Some typical values of the band gap are 1.5 eV for copper antimony disulphide (CuSbS₂), 0.15 eV for La₃Sb₄Au₃, 1.88 eV for Ca₅Sb₂(NH)₂, 1.8 eV for Tl₃SbS₃, 2.44 eV for Tb₄GaSbS₉, 1.16 eV for Ge₃₈Sb₈I₈, 0.5 eV for Ga0.75In0.25Sb, 0.29 eV for Cu2.95SbSe4, 3.54 eV for Sb₂PbO₆ and 1.3 eV for NaSbSe₂.